Consider MnS2, which has a band gap of about 2.0 eV. MgY2S4 is characterized by a band gap of 2.38 eV. TlV6S8 has a band gap of 0 eV. It is a metal. Eg(SbSBr) = 2.22 eV. The band gap of MgAl2S4 is around 4.14 eV. Consider Ga4SnS7, which has a band gap of about 3.1 eV.